The band gap is 2.5 eV for germanium diselenide (GeSe2), 3.81 eV for Li0.95Zn0.05Ge1.95Ga0.05N3, 0 eV for scandium digermanide, 2.53 eV for Na4MgGe2Se6, 3.63 eV for SrZnGeS4, 0.53 eV for cadmium germanium diarsenide (CdGeAs2), 2.6 eV for Tl2Ge2S5, 4.95 eV for C4H8N2O3, 2.47 eV for SiHO0.14 and 1.87 eV for lanthanum(III) hydride (LaH3).